What is the gap of Ce3Cl(SiS4)2? It is approximately 2.77 eV.

For EuFBiS2, the gap is zero.

Cu2CdGeS0.8Se3.2 ($E_g$ = 1.45 eV) is a semiconductor.

MnNb3S6 is metallic, so its gap is 0 eV.

How wide is the gap in GaS? It's 2.5 eV.

Cu2SiS3's gap is 2.56 eV.

What is the gap of PdPS? It is about 1.4 eV.

The gap of Ag6PS5Cl is about 2.01 eV.

The conduction band of RbBiGeS4 lies 2.23 eV above its valence band.

BaSn2S5 is characterized by a gap of 2.35 eV.